Zn₃Ta₂O₈ has a 4.5 eV bandgap. For BaTa₂V₂O₁₁, E_g = 2.36 eV. LaTa₃O₉ is a wide-gap material. Its bandgap is approximately 3.87 eV. The bandgap of CaTa₄O₁₁ is about 4.4 eV.